{"formula": "BaMnF4 (Cmc21, 245 K)", "source": "lab-measured", "unit cell": "a = 4.22 Å, b = 15.1 Å, c = 6 Å, 15.9 Å³ per atom"}
{"formula": "HC2I (Pba2, 223 K)", "source": "lab-measured", "unit cell": "a = 12.65 Å, b = 16.17 Å, c = 4.32 Å, 18.4 Å³ per atom"}
{"formula": "Fe1.9Co0.1MnSi (Fm-3m, L2_1 full Heusler, 300 K)", "source": "lab-measured", "unit cell": "a = 5.66 Å"}
{"formula": "K2NaAlF6 (Fm-3m, powder, 295 K)", "source": "lab-measured", "unit cell": "a = 8.12 Å"}
{"formula": "RbNdTe2 (R-3m)", "source": "lab-measured", "unit cell": "a = 4.6 Å, c = 25.36 Å, 38.7 Å³ per atom"}
{"formula": "Re6H12Pb3C2S2N4O26 (P-421m, 292 K)", "source": "lab-measured", "unit cell": "a = 16.21 Å, c = 5.8 Å, 13.9 Å³ per atom"}
{"formula": "Cu4AgAs3O12 (C2/c)", "source": "lab-measured", "unit cell": "12.2 Å³ per atom"}
{"formula": "H7C6INCl (Pca21, 123 K)", "source": "lab-measured", "unit cell": "a = 9.84 Å, b = 10.76 Å, c = 8.28 Å, 13.7 Å³ per atom"}
{"formula": "FeH6C6S2N2Cl2 (C2/c)", "source": "lab-measured", "unit cell": "13.0 Å³ per atom"}
{"formula": "FeH16C4N2Cl4 (P21/c, 173 K)", "source": "lab-measured", "unit cell": "11.9 Å³ per atom"}
{"formula": "EuPdTl2 (Cmcm, powder, orthorhombic MgCuAl2 type)", "source": "lab-measured", "unit cell": "a = 4.47 Å, b = 10.77 Å, c = 8.12 Å"}
{"formula": "C7H12N3Rb (P-1, 150 K)", "source": "lab-measured", "unit cell": "9.3 Å³ per atom"}
{"formula": "BaSm2ZnO5 (Pnma)", "source": "lab-measured", "unit cell": "a = 12.59 Å, b = 5.81 Å, c = 7.2 Å, 14.6 Å³ per atom"}
{"formula": "C6H5O5NS (P-1, 293 K)", "source": "lab-measured", "unit cell": "10.5 Å³ per atom"}
{"formula": "Pb2S(O2F)2 (C2/c)", "source": "lab-measured", "unit cell": "c = 8.67 Å"}
{"formula": "LaRhIn2 (Cmcm, polycrystal)", "source": "lab-measured", "unit cell": "a = 4.48 Å"}
{"formula": "KGdTe2 (R-3m)", "source": "lab-measured", "unit cell": "a = 4.5 Å"}
{"formula": "FeCr2O4 (Fd-3m, powder)", "source": "lab-measured", "unit cell": "a = 8.38 Å"}
{"formula": "Hg2Te2O7 (C2/c)", "source": "lab-measured", "unit cell": "13.4 Å³ per atom"}
{"formula": "CsNiI3 (P63/mmc, 100 K)", "source": "lab-measured", "unit cell": "a = 7.95 Å, c = 6.66 Å, 36.4 Å³ per atom"}
{"formula": "Na3Al(SO4)3 (R-3, powder)", "source": "lab-measured", "unit cell": "a = 13.35 Å, c = 8.91 Å"}
{"formula": "SnSe (Pnma, orthorhombic Pnma layered, 295 K)", "source": "lab-measured", "unit cell": "a = 11.5 Å, b = 4.15 Å, c = 4.45 Å"}
{"formula": "TmCuB5O10 (Iba2)", "source": "lab-measured", "unit cell": "a = 6.22 Å, b = 8.45 Å, c = 12.66 Å, 9.8 Å³ per atom"}
{"formula": "NaGeSbO5 (C2/c)", "source": "lab-measured", "unit cell": "12.2 Å³ per atom"}